Experimental results

compound, source, saturation moment per atom [μB]
"Mn5Si0.2P0.8B2 (I4/mcm, 5 K)", experimental, 0.7262
Fe0.72Pt0.28 (Fm-3m), experimental, 2.09
"NdCrSb3 (Pbcm, along a, 2 K)", experimental, 0.84
"Ba2FeMoO6 (Fm-3m, powder, 5 K)", experimental, 0.39
"Fe2CoSi (F-43m, inverse Heusler Xa (Hg2CuTi type))", experimental, 1.248
"Fe2VO4 (Fd-3m, powder, cubic inverse spinel, 77 K)", experimental, 0.1043
"DyInCo4 (F-43m, 5 K)", experimental, 0.9283